What is the band gap of ErNi2B2C? It has none, as it is a metal.

For NpNiSi2, the band gap is zero.